Some typical values of the band gap are 0.42 eV for sodium iridate (Na₂IrO₃), 3.69 eV for NaEr(MoO₄)₂, 7.5 eV for sodium bromide and 2.25 eV for NaCu₂O₂.